Consider KTaN2, which has a band gap of 2.5 eV.

The band gap in Sr4Ta2O9 amounts to approximately 4.81 eV.

Ta2C is metallic, so its band gap is 0 eV.

What is the band gap of Ga2SnTa5? It has none, as it is a metal.